CeAgSb2
Bandgap: 0 eV

Sn2SbS1.8Se0.2I3
Bandgap: 1.6 eV

Ge38Sb8I8
Bandgap: 1.16 eV

Ba2FeSbS5
Bandgap: 0.95 eV